Going from Ag2BiO3 to PbVO2(SeO3)F, the forbidden gap rises from 1.25 eV to 2.69 eV.

Bi3SbO7 possesses a forbidden gap of 2.71 eV.

With a forbidden gap of approximately 3.6 eV, MnO is a wide-gap material.

Pb2Ge(SeO3)4 is a wide-gap material whose forbidden gap is 4.1 eV.

The forbidden gap in Yb2O3 amounts to approximately 4.9 eV.

Sr2CaTeO6 is known to have a forbidden gap of 3.75 eV.

Take the forbidden gap of Sr3Ti2O5F4 to be approximately 3.51 eV.

How wide is the forbidden gap in RbWTaO6? It's approximately 3.8 eV.

For BeO, Eg = 10.6 eV.